Laboratory data

Eu5Pb3 (I4/mcm) by measurement -> unit cell a = 13.184 Å, c = 6.214 Å, 33.75 Å³ per atom
BaAu2O4 (I41/a) by measurement -> unit cell a = 6.43 Å, c = 10.251 Å, 15.14 Å³ per atom